Measured properties

In the laboratory, GeRhYb (Pnma) shows a Néel temperature of 7 K.